- C10H8Br2Cl2N2Pt (P21/c, 150 K): unit cell (experimental) a = 6.2 Å, b = 14.14 Å, c = 7.77 Å
- Zr0.9617Ba0.0383O2 (P42/nmc, nanostructure, 295 K): unit cell (experimental) a = 3.61 Å, c = 5.17 Å